The band gap is 2.96 eV for Pb0.1Cd0.9I2, 5.58 eV for BaBrI, 4.0 eV for RbIO3 and 2.04 eV for Tl6SI4.